Band-gap energy
- InGaZn9O12: 3.02 eV
- Tl2InGaTe4: 0.88 eV
- In2Cu0.9AgTe4: 0.89 eV
- SnIn4S8: 2.0 eV
- Ba2YInSe5: 2.31 eV
- YbIn5Co: 0 eV